Some typical values of the gap are 2.5 eV for Fe10Ti10O35, 2.3 eV for CdFe2O4, 0.5 eV for K0.8Fe1.6Se2, 2.3 eV for PbFe12O19, 2.21 eV for GdFeO3, 3.4 eV for BaZr0.96Fe0.04O3, 1.8 eV for GdFe2BiO6, 0 eV for Fe, 0.95 eV for Ba2FeSbS5 and 0 eV for FeB4.